What is the band gap of Ba1.764H2.529I? It is about 3.1 eV. How wide is the band gap in PbI2? It's around 2.32 eV.